What is the band gap of neodymium indium oxide (NdInO3)? It is 4.13 eV.

The accepted value for the band gap of CuIn0.88Ga0.12Se2 is 1.02 eV.

What is the band gap of In2Mo6Te6? It has none, as it is a metal.

For cuprous iodide, the band gap is 3.0 eV.